Fe2O3 has a wider gap (2.2 eV) than FeP2 (0.37 eV). The valence and conduction bands of BaFe1.79Se3 are separated by 0.3 eV. How wide is the gap in Fe2Mo3O8? It's approximately 1.0 eV. SmFe4P12 is a metal (E_g = 0 eV). TaFe2 is metallic, so its gap is 0 eV.